Iron tetraphosphide is characterized by a band gap of about 0.32 eV. The band gap in iron thiogermanate (Fe2GeS4) amounts to 1.36 eV. LaFePO is a metal (Eg = 0 eV). LuFe2O4 possesses a band gap of approximately 0.5 eV.